Measured properties

In the laboratory, Pb (Fm-3m, 298 K) shows a Grüneisen parameter of 2.65.
In the laboratory, CaPtO3 (Cmcm, powder, 291 K) shows a Grüneisen parameter of 1.16.